Measured properties

Task: give the experimental result for Al (Fm-3m, by positron annihilation, on a quenched single crystal, for Al).
Answer: positron lifetime in a vacancy 246 ps

Q: What positron lifetime in a vacancy has been measured for GaN (P63mc, in a vacancy-related defect, by the paper's assignment, from 200 to 500 K, on a single crystal, for Ga)?
A: 235 ps.